It takes 0.2 eV to lift an electron across the band gap of As0.19P0.81.

CeOs4P12 ($E_g$ = 0.3 eV) is a narrow-gap material.